SnC2(SN)2
Bandgap: 3.37 eV

Li3AlN2
Bandgap: 4.4 eV

Ca5As2(NH)2
Bandgap: 2.01 eV

LiZnN
Bandgap: 1.98 eV